| Material | Band gap (eV) |
|---|---|
| AgLu | 0 |
| LuFe2O4 | 0.5 |
| lutetium sesquisulfide (Lu2S3) | 3.18 |
| LuMo6S8 | 0 |